Cs3Bi0.96Sb1.04Br9
Bandgap: 2.47 eV

potassium tetrabromopalladate(II)
Bandgap: 1.82 eV